Band gap
- BaSi₂O₂N₂: 6.6 eV
- Ba₃Ta₂Se₉: 1.6 eV
- Ba₂GaSe₄: 1.63 eV
- Ba1.764H2.529I: 3.1 eV
- Ba₃Lu₄O₉: 5.64 eV
- BBO: 6.2 eV